In2O3 (Ia-3, powder, cubic bixbyite, 300 K) | measured | highest zone-centre phonon 628 cm⁻¹
K2PtC2 (P-3m1, powder) | measured | highest zone-centre phonon 1840 cm⁻¹
BaTiS3 (P63cm, hexagonal room-temperature phase, 300 K) | measured | highest zone-centre phonon 385 cm⁻¹
AlOOH (Cmc21, powder, boehmite, orthorhombic, 300 K) | measured | highest zone-centre phonon 3290 cm⁻¹
LaVO4 (P21/c, monazite) | measured | highest zone-centre phonon 881 cm⁻¹
TbVO4 (I41/a) | measured | highest zone-centre phonon 829 cm⁻¹
GdFe3(BO3)4 (R32, 295 K) | measured | highest zone-centre phonon 1280 cm⁻¹
YbAl3 (Pm-3m, cubic AuCu3-type, 150 K) | measured | highest zone-centre phonon 282.3 cm⁻¹